Consider Ir₃Si₅, which has a band gap of around 1.2 eV.

For thorium disilicide, the band gap is zero.

YbCu₂Si₂ has no band gap: it is a metal.

For magnesium silicon nitride, the band gap is 5.6 eV.

The conduction band of silicon diphosphide (SiP₂) lies 2.0 eV above its valence band.

The band gap of lanthanum monosilicide (LaSi) is 0 eV, as it is metallic.